Table 2. Gap of some solids
Material	E_g (eV)
CuAlGeSe4	2.25
CuAuSe4	0.52